CuBi(WO4)2 has a 1.8 eV band gap.

Cu6GeWSe8 exhibits a band gap of 1.59 eV.

It takes approximately 2.97 eV to lift an electron across the band gap of NiWO4.

CsAl0.33W1.67O6 has a band gap of 3.5 eV.

Take the band gap of NaFe(WO4)2 to be around 2.3 eV.

The band gap in WS2 amounts to 1.35 eV.

The conduction band of ZrW2O8 lies 4.0 eV above its valence band.

Rb0.25WO3 is a metal (E_g = 0 eV).

For MoWC2, the band gap is zero.

Sr2WO5 is characterized by a band gap of around 4.0 eV.